The forbidden gap is 2.0 eV for BP, 1.56 eV for B (β-rhombohedral), 3.99 eV for Ca2BN2Cl, 2.85 eV for Bi2O2(BO2(OH)), 1.96 eV for Ga0.997B0.003Se, 5.8 eV for Zn4B6O13, 1.0 eV for SrB6, 0 eV for B4Rh4Th, 7.5 eV for YAl3(BO3)4 and 0 eV for CrB2.